Li2TiTeO6
Forbidden gap: 3.67 eV

Li3SrMnN3
Forbidden gap: 1.11 eV